Band gap
- BiMn₂O₅: 1.2 eV
- Cs₂BiAgCl₆: 2.77 eV
- Bi₃Te: 0 eV
- Cs₄Cd(BiCl₆)₂: 3.2 eV
- bismuth(III) selenide (Bi₂Se₃): 0.27 eV
- Bi₄Cl₃IO₄: 2.24 eV